What is the band gap of Al1.04In0.96P2? It is approximately 2.3 eV. Al2Se3 is characterized by a band gap of approximately 3.1 eV. Lu3Al5O12 is an insulator with a band gap of 7.0 eV. Eg(Al0.66In1.34Se3) = 2.2 eV. For Ca12Al14O33, Eg = 7.0 eV. SrLiAl3N4 is a wide-gap material. Its band gap is around 4.7 eV.